What is the bandgap of ytterbium (Yb)? It has none, as it is a metal.

The valence and conduction bands of CsYSiS4 are separated by 3.8 eV.

It takes about 2.54 eV to lift an electron across the bandgap of CsCdYSe3.

YLF (Eg = 10.3 eV) is an insulator.

For Ir3Si5Y2, the bandgap is zero.

YPd3 has no bandgap: it is a metal.

BiSbYO4Cl's bandgap is 2.35 eV.

Consider Y4S3(Si2O7), which has a bandgap of 3.6 eV.

Yttrium (Y) has no bandgap: it is a metal.

YRuO3's bandgap is approximately 0.07 eV.